Experimental results

## Cs3Cr2Br9 (P63/mmc)
Measured results
unit cell: a = 7.51 Å, c = 18.68 Å, 32.6 Å³ per atom

## MgLu2Se4 (Fd-3m, powder)
Measured results
unit cell: a = 11.43 Å

## Nd4In5S13 (Pbam)
Measured results
unit cell: a = 11.77 Å, b = 21.25 Å, c = 3.97 Å, 22.6 Å³ per atom

## Ni0.9Fe0.1Al2O4 (Fd-3m)
Measured results
unit cell: a = 8.06 Å

## GdCu4Au (F-43m, polycrystal, 295 K)
Measured results
unit cell: a = 7.14 Å

## BaFeTeS (Cmcm, powder)
Measured results
unit cell: a = 4.46 Å, b = 14.27 Å, c = 7.1 Å

## Zn(IO3)2 (P21)
Measured results
unit cell: a = 10.93 Å, b = 5.13 Å, c = 10.93 Å

## Sr10Al2ClF25 (Fd-3m)
Measured results
unit cell: a = 16.42 Å, 14.6 Å³ per atom

## Al2.7FeSi2.3 (Pbcn)
Measured results
unit cell: a = 6.06 Å, c = 9.53 Å

## Cs2ReCl6 (Fm-3m, powder, 290 K)
Measured results
unit cell: a = 10.26 Å

## KAuCl4 (P21/c, 178 K)
Measured results
unit cell: a = 8.62 Å, b = 6.35 Å, c = 12.17 Å

## BaHf0.8Zr0.2S3 (Pnma)
Measured results
unit cell: a = 7.02 Å, b = 9.93 Å, c = 7.01 Å

## MgNb2O6 (Pbcn)
Measured results
unit cell: a = 14.19 Å, b = 5.7 Å, c = 5.03 Å, 11.3 Å³ per atom

## PbF4 (I4/mmm)
Measured results
unit cell: a = 4.25 Å, c = 8.03 Å, 14.5 Å³ per atom

## LaFeSiH (P4/nmm, powder, tetragonal, 5 K)
Measured results
unit cell: a = 4.03 Å, c = 7.98 Å

## CaCu3Ru4O12 (Im-3)
Measured results
unit cell: a = 7.41 Å

## EuC4O4 (I41/amd, powder, SrADC type, tetragonal, 295 K)
Measured results
unit cell: a = 7.22 Å, c = 10.32 Å

## C9H11NOS (P-1, 296 K)
Measured results
unit cell: 10.2 Å³ per atom

## CsAu (Pm-3m)
Measured results
unit cell: a = 4.26 Å

## YbPdSb (F-43m)
Measured results
unit cell: a = 6.46 Å

## YCo6Ge6 (P6/mmm, 295 K)
Measured results
unit cell: a = 5.07 Å

## MnS2 (Pbca, powder, pseudo-tetragonal orthorhombic distorted pyrite, 10 K)
Measured results
unit cell: a = 6.09 Å, c = 6.09 Å

## SmRhIn2 (Cmcm, polycrystal)
Measured results
unit cell: b = 10.09 Å

## YCo9Si4 (I4/mcm, 295 K)
Measured results
unit cell: a = 7.75 Å